| formula | unit cell, experimental |
|---|---|
| Fe1.04Co0.96 (Im-3m, 295 K) | a = 2.846 Å |
| InAs0.5P0.5 (F-43m, 300 K) | a = 5.971 Å |
| SmSi3Pt5 (P63/m) | a = 15.921 Å, c = 3.957 Å, 16.09 Å³ per atom |
| CaTiSiO5 (P21/c, 300 K) | c = 7.062 Å |
| C10H8Cl2CuN2 (P-1, 120 K) | 11.06 Å³ per atom |
| SrTeO4 (Pbcn, 295 K) | a = 5.605 Å, b = 13.181 Å, c = 5.003 Å, 15.40 Å³ per atom |
| Bi2S2IBr (Pnma) | a = 8.372 Å, b = 4.119 Å, c = 10.042 Å |
| MnSnRh2 (Fm-3m) | a = 6.242 Å, 15.20 Å³ per atom |
| Y2Ti2O7 (Fd-3m) | a = 10.089 Å |
| Ti0.924Al1.048W0.028 (P4/mmm, 295 K) | c = 4.067 Å |
| Ba2CuWO6 (I4/m, powder) | a = 5.567 Å, c = 8.629 Å |
| MoCl5 (C2/m) | 25.90 Å³ per atom |